CaFeSeO (Pnma) is a semiconductor with a gap of about 1.83 eV.

Ca2SnO4's gap is about 5.05 eV.

CaSnN2 has a 2.3 eV gap.

Ca3Fe2Cl2O5 ($E_g$ = 2.08 eV) is a semiconductor.

CsCa2Nb3O10's gap is around 3.65 eV.

What is the gap of CaMnGe2O6? It is around 3.44 eV.

Another example is CaV2O4, with a gap of 0.07 eV.

For CaF2, the gap is approximately 12.0 eV.

The gap of CaS is 4.4 eV.

CaSi2 has a gap of 0 eV. It is a metal.